| Material | Bandgap (eV) |
|---|---|
| LuFe₂O₄ | 0.5 |
| Er₂Ti₂S₂O₅ | 1.94 |
| CsSc(SeO₃)₂ | 5.2 |
| Bi₃O₄Cl | 2.8 |
| Gd₃Ga₃Al₂O₁₂ | 5.96 |
| CuAl0.5Ga0.5O2 | 2.84 |
| Zn0.07Ga0.93N0.93O0.07 | 2.89 |
| AsHfOs | 0 |
| Os₂Nb | 0 |
| OsP₄ | 0.4 |